Table 6. Bandgap of some solids
Material	Eg (eV)
Cu0.665Ga0.635Ge0.36S2	2.28
CuYO₂	3.5
CaCuO₂	1.5
Cu₂BaGeSe₄	1.88
Cu₂Sb	0
Ba3In2O5Cu2S0.5Se1.5	1.44
CuScO₂	3.5
Gd₂CuO₄	1.41
Cu₃AsS₄	1.24
BaScCuS₃	2.06